Some typical values of the bandgap are 3.08 eV for Er₃GaS₆ and 4.6 eV for Ge0.969Ga0.026Mo0.005O2.